What is the energy gap of YNbO₄? It is approximately 4.4 eV.

What is the energy gap of YAl₂Si₂? It has none, as it is a metal.

It takes 1.7 eV to lift an electron across the energy gap of YBa₂Cu₃O₆.

The accepted value for the energy gap of BaYSi₄N₇ is approximately 4.9 eV.

YCo₂ is metallic, so its energy gap is 0 eV.

What is the energy gap of YBi? It has none, as it is a metal.

The conduction band of YTaO₄ lies 5.1 eV above its valence band.

Y₂SiO₅'s energy gap is 6.69 eV.

For YPd₃, the energy gap is zero.

For LaY, the energy gap is zero.